Hf3Co(CuS4)2
Band gap: 0.22 eV

Cu3AsS4
Band gap: 1.24 eV

Cu2CdGeS1.6Se2.4
Band gap: 1.61 eV

ScCuCa0.05O2
Band gap: 3.93 eV

SrLaCuS3
Band gap: 1.86 eV

Cu3GdS3
Band gap: 1.62 eV

NbCu3Se4
Band gap: 2.14 eV

CuInS0.4Se1.6
Band gap: 0.99 eV

Na3Cu4S4
Band gap: 0 eV

CuCl
Band gap: 3.4 eV